| Compound | Forbidden gap (eV) |
|---|---|
| RbHfCuS3 | 1.7 |
| copper indium sulfide | 1.53 |
| copper germanium selenide | 0.78 |
| copper aluminum selenide (CuAlSe2) | 2.67 |